Researchers measured Mg0.13Zn0.87O (P63mc, wurtzite, UV-Vis absorption) and found that its band gap is 3.57 eV.
Researchers measured GaSe (P63mc, film, 2 layers, scanning tunnelling spectroscopy (quasiparticle gap), 77 K) and found that its band gap is 3.0 eV.
Researchers measured Ba2BiNbO6 (R-3, film, double perovskite, UV-vis-NIR absorption, 300 K) and found that its band gap is 2.8 eV.
Researchers measured NaLiZnS2 (P-3m1, UV-Vis transmission) and found that its band gap is 3.41 eV.
When K4Hf3Se14 (C2/c, optical) is measured, the band gap is 2.02 eV.
Researchers measured Ba5Ta4O15 (P-3m1, nanostructure, optical absorption edge) and found that its band gap is 4.0 eV.
Researchers measured BiClO (P4/nmm, nanostructure, 2.5 nm, UV-vis diffuse reflectance) and found that its band gap is 3.21 eV.
When Zn0.07Ga0.93N0.93O0.07 (P63mc, diffuse reflectance) is measured, the band gap is 2.89 eV.